Values from experiment

[measured] AlAs (F-43m, film, 0 K): Al fraction x (+/- 0.016) of Al(x)Ga(1-x)As at which the direct Gamma and indirect X gaps cross in the 0 K limit, both being 2076 meV there. The gap turns from indirect to direct once Ga replaces more than about 61.5% of the Al in AlAs: value = 0.385 Al fraction
[measured] AlAs (F-43m, film, 300 K): Al fraction x (+/- 0.016) of Al(x)Ga(1-x)As at which the direct Gamma and indirect X gaps cross at 300 K, both being 1997 meV there. The gap turns from indirect to direct once Ga replaces more than about 60.4% of the Al in AlAs: value = 0.396 Al fraction